The accepted value for the band gap of CoCr2O4 is 2.5 eV. What is the band gap of CoNb4Si? It has none, as it is a metal. CeCo12B6 has no band gap: it is a metal. Ti3Co is metallic, so its band gap is 0 eV. CoP3 is a narrow-gap material. Its band gap is 0.43 eV. CoNi2S4 has no band gap: it is a metal. The band gap of Y3Co is 0 eV, as it is metallic. Y2Co17 is a metal, with no band gap. Take the band gap of Li2CoSn3S8 to be around 1.36 eV. CoSb2 exhibits a band gap of around 0.17 eV.